The conduction band of CdIn2Se4 (α) lies approximately 1.51 eV above its valence band.

Cd0.37Zn0.63Se's band gap is 2.23 eV.

The valence and conduction bands of CdLa2O2Se2 are separated by 3.3 eV.

Take the band gap of CdCr2Se4 to be about 1.3 eV.